EuCu2SnSe4
Energy gap: 1.55 eV

dieuropium trioxide (Eu2O3)
Energy gap: 4.3 eV